Measurements on AlBr3 (P21/c, 298.15 K) yield a formation enthalpy of -494.8 kJ/mol.

Measurements on CaF2 (Fm-3m, 298 K) yield a formation enthalpy of -1220 kJ/mol.

Measurements on NaBF4 (Cmcm, 298 K) yield a formation enthalpy of -1845 kJ/mol.

Measurements on TiC (Fm-3m, 298 K) yield a formation enthalpy of -186 kJ/mol.